It takes approximately 1.6 eV to lift an electron across the forbidden gap of nickel thiophosphate. ScNiSb exhibits a forbidden gap of approximately 0.38 eV. For LaNiAl, the forbidden gap is zero. TmNiSb possesses a forbidden gap of 0.26 eV. ZrNi2Sn is metallic, so its forbidden gap is 0 eV. With a forbidden gap of 3.89 eV, Li0.062Ni0.938O is a wide-gap material.